Ag (Fm-3m, 295 K): Electrical resistance of silver at a nominal pressure of 6.85 GPa (Bridgman's 1952 pressure scale) divided by its zero-pressure resistance; below 1 means compression lowers it; resistance, not corrected for the sample's change of size | lab-measured | value 0.831 1 (ratio R/R0)